Sr2PbO4 possesses an energy gap of 1.75 eV.

E_g(CeVO4) = 1.8 eV.

For Sr0.93La0.07TiO3, E_g = 3.15 eV.

What is the energy gap of Gd3Sc2Ga3O12? It is approximately 6.4 eV.